Table 7. Energy gap of some solids
Material	E_g (eV)
LaMg6Ga6S16	3.0
ScGa3	0
Dy3GaS6	2.8
GaSe	2.05